CuNb3O8
Band gap: 1.3 eV

niobium(V) chloride
Band gap: 2.7 eV

strontium pyroniobate (Sr2Nb2O7)
Band gap: 3.9 eV

SbNbO4
Band gap: 3.1 eV

diniobium nitride
Band gap: 0 eV

Sr2CrNbO6
Band gap: 2.36 eV